Another example is NaAsSe2, with a band gap of approximately 1.87 eV.

Consider GeAs, which has a band gap of 0.8 eV.

CaPtAs is a metallic conductor, and has no band gap.

For CaAs3, $E_g$ = 0.17 eV.